[experimental] V6O13 (Pc, 95 K): unit cell = 11.52 Å³ per atom
[experimental] NbCrP (Pnma, orthorhombic TiNiSi-type, Pnma setting, 300 K): unit cell = a = 6.228 Å, b = 3.526 Å, c = 7.378 Å
[experimental] Sm(BO2)3 (C2/c): unit cell = c = 6.314 Å
[experimental] MnH4CSeN (Pbca, 293 K): unit cell = a = 6.614 Å, b = 17.72 Å, c = 6.711 Å, 12.29 Å³ per atom
[experimental] FePt (P4/mmm): unit cell = a = 2.722 Å, c = 3.7 Å
[experimental] RbNa2BO3 (Pmmn): unit cell = c = 5.549 Å
[experimental] ScCoSi (Pnma, powder): unit cell = b = 3.97 Å
[experimental] Ba0.75K0.25Fe2As2 (Fmmm, 1.7 K): unit cell = a = 5.564 Å, b = 5.548 Å, c = 13.103 Å
[experimental] BaZrO3 (Pm-3m, nanostructure): unit cell = a = 4.185 Å
[experimental] Fe2H13C6NCl2O11 (Cc, 100 K): unit cell = 11.45 Å³ per atom
[experimental] Mg0.89Fe0.12Al0.11Si0.89O3 (Pnma, orthorhombic perovskite (Pbnm), Pbnm setting, 300 K): unit cell = a = 4.787 Å, b = 4.957 Å, c = 6.914 Å
[experimental] SiSbTe3 (R-3, 293 K): unit cell = a = 7.167 Å, c = 21.186 Å
[experimental] KAs4IO6 (P6/mmm): unit cell = a = 5.281 Å, c = 9.169 Å, 18.45 Å³ per atom
[experimental] Mn3.95Zn0.024Fe0.014Ca0.014Be3Si3SO12 (P-43n): unit cell = a = 8.291 Å
[experimental] B6C (Cmcm): unit cell = a = 5.69 Å, b = 8.881 Å, c = 9.1 Å, 8.21 Å³ per atom
[experimental] Hf (P63/mmc): unit cell = a = 3.195 Å, c = 5.051 Å
[experimental] NdNbO4 (C2/c): unit cell = 13.14 Å³ per atom
[experimental] ThMn2Si2 (I4/mmm): unit cell = a = 4.021 Å, c = 10.493 Å, 16.97 Å³ per atom
[experimental] Ta0.92As (I41md, 295 K): unit cell = a = 3.436 Å, c = 11.642 Å
[experimental] NiO (Fm-3m): unit cell = a = 4.179 Å, 9.12 Å³ per atom
[experimental] UPb3 (Pm-3m): unit cell = a = 4.792 Å
[experimental] Ag2HC5O4 (P21/c, 296 K): unit cell = 11.96 Å³ per atom
[experimental] ZnWO4 (P2/c, powder, wolframite): unit cell = a = 4.68 Å, b = 5.712 Å, c = 4.933 Å
[experimental] CuInTe2 (I-42d): unit cell = a = 6.179 Å, c = 12.36 Å
[experimental] NaB6Cl6 (Pa-3, 5 K): unit cell = a = 12.469 Å, 18.64 Å³ per atom
[experimental] Li2B2Se5 (C2/c): unit cell = 18.25 Å³ per atom
[experimental] Ba2BiSbO6 (R-3): unit cell = a = 6.057 Å, c = 14.781 Å, 15.66 Å³ per atom
[experimental] EuAu4Cd2 (I4/mmm): unit cell = a = 7.17 Å
[experimental] NaTeAu (P63/mmc): unit cell = a = 4.567 Å, c = 8.483 Å, 25.54 Å³ per atom
[experimental] MnS2 (Pa-3): unit cell = a = 6.083 Å, 18.76 Å³ per atom
[experimental] MgH10CO8 (P21/c): unit cell = 8.59 Å³ per atom
[experimental] C10H11NO2 (P21, 296 K): unit cell = 9.69 Å³ per atom